HoMnO3 exhibits a gap of about 1.35 eV.

It takes 0.4 eV to lift an electron across the gap of Y2Ir2O7.

SrO is characterized by a gap of 5.8 eV.

SiHO0.14 (Eg = 2.47 eV) is a semiconductor.

For NaSbO3, the gap is 3.6 eV.

It takes 2.44 eV to lift an electron across the gap of Y2GdSbO7.